Laboratory data

Mo3.5Re1.5Si3 (I4/mcm, calorimetric) by measurement -> Debye temperature 397 K
Nb3Sn (Pm-3n, polycrystal, 98.3% dense, calorimetric) by measurement -> Debye temperature 234 K